Gap
- La3Sb4Au3: 0.15 eV
- LaPt: 0 eV
- LaRu2As2: 0 eV
- LaOCuS: 3.1 eV